Measured properties

[measured] Mg2SiO4 (Pnma): Zero-pressure slope with hydrostatic pressure of forsterite's longitudinal elastic constant along the 5.98 A axis (c33 in Pbnm, c22 in Pnma); positive means stiffening: value = 5.57 GPa/GPa